What is the band gap of zirconium disilicide (ZrSi2)? It has none, as it is a metal.

For BaHf0.057Zr0.943S3, the band gap is about 1.87 eV.

Fe0.17ZrSe2 possesses a band gap of 0.43 eV.

For Rb2ZrCl4Br2, the band gap is 3.78 eV.